Experimental results

When Zn0.92Al0.08O (P63mc, film, optical transmission) is measured, the optical gap is 3.42 eV.